Bandgap
- SnSe: 0.9 eV
- SnPbO3: 2.8 eV